The bandgap in CoSb3 amounts to 0.23 eV. For Sm4GaSbS9, $E_g$ = 2.23 eV. USb is metallic, so its bandgap is 0 eV. Cd(SbO3)2 has a 3.48 eV bandgap. For IrAsSb, $E_g$ = 0.4 eV. Another example is Ba4In8Sb16, with a bandgap of 0.1 eV. It takes about 2.47 eV to lift an electron across the bandgap of Cs3Bi0.96Sb1.04Br9. It takes about 3.26 eV to lift an electron across the bandgap of SbO2. The bandgap of BaFe4Sb12 is 0 eV, as it is metallic. How wide is the bandgap in BaGa2Sb2? It's 0.35 eV.